SmPt₃Si is a metallic conductor, and has no bandgap. What is the bandgap of PtSb₂? It is approximately 0.1 eV. Pt₅Th has a bandgap of 0 eV. It is a metal. LaPt₂Si₂ is metallic, so its bandgap is 0 eV.